Co(SiP)3
Bandgap: 1.46 eV

TiCo
Bandgap: 0 eV